Zn5In2S8
Band gap: 2.84 eV

Zn0.12Mn0.88Ga2Se4
Band gap: 2.65 eV

Ba1.25Sr0.75ZnWO6
Band gap: 3.34 eV

ZnAg
Band gap: 0 eV

ZnSe0.5Te0.5
Band gap: 2.3 eV

Sr2ZnCu2(SO)2
Band gap: 2.7 eV

ZnSc2S2.8Se1.2
Band gap: 1.83 eV

zinc carbodiimide (ZnCN2)
Band gap: 4.32 eV

zinc disulfide
Band gap: 2.7 eV

Zn4In2S7
Band gap: 2.79 eV